Sr3Ti2O5F4 is a wide-gap material whose band gap is about 3.51 eV.

The band gap of GdSF is around 2.53 eV.

BiOF has a band gap of 3.6 eV.

The band gap in BaCuSeF amounts to approximately 3.0 eV.